Take the bandgap of Co0.6Zn0.4Fe2O4 to be 1.32 eV. The accepted value for the bandgap of NaYbO2 is around 4.5 eV. What is the bandgap of Ba2Mg(BO2)6? It is around 6.97 eV. Nickel(II) tungstate's bandgap is around 2.97 eV.